With a band gap of 2.02 eV, CdP2 is a semiconductor. The band gap is 3.5 eV in CdGa2O4, against 1.74 eV in CdSe. Eg(Eu(CdP)2) = 1.23 eV.